DyNiSb is a narrow-gap material. Its bandgap is around 0.13 eV.

Consider Dy3GaS6, which has a bandgap of 2.8 eV.